The forbidden gap is 1.38 eV for CCdTS, 1.66 eV for Cd0.95Mn0.05Te, 1.61 eV for Cu2CdGeS1.6Se2.4, 1.29 eV for SrCd2P2, 2.49 eV for Cs2CdGe3Se8 and 3.6 eV for Li4CdGe2S7.